Gd₂Ti₂O₇
Band gap: 3.5 eV

Gd₂CCl₂
Band gap: 0.39 eV

CsCdGdSe₃
Band gap: 2.6 eV

GdScS₃
Band gap: 2.1 eV

GdBrH₂
Band gap: 2.66 eV

Gd₂O₃
Band gap: 5.3 eV